Sodium indate (NaInO2) (Eg = 3.9 eV) is a wide-gap material.

Sr2Sb2S3O2 has an energy gap of approximately 2.44 eV.